Table 7. Band gap of some solids
Material	Eg (eV)
Cu0.68Ga0.64Ge0.35S2	2.3
Bi2Ga4O9	2.75